CuGaSe0.75Te1.25's bandgap is 1.44 eV. The bandgap of Cd0.277Hg0.723Te is around 0.2 eV. K2TeI6 (Eg = 1.38 eV) is a semiconductor. The bandgap of TlFeTe2 (0.42 eV) is narrower than that of AgInTe2 (0.96 eV). Bi2Te2Se is a narrow-gap material with a bandgap of around 0.3 eV. For Cd0.97Be0.03Te, the bandgap is about 1.61 eV. Nb3Te4 has no bandgap: it is a metal. The bandgap in YCuTe2 amounts to approximately 0.6 eV. It takes 0.7 eV to lift an electron across the bandgap of RhTeCl.